Molybdenum monophosphide is a metal (Eg = 0 eV).

The valence and conduction bands of Dy2Mo2O7 are separated by 0.17 eV.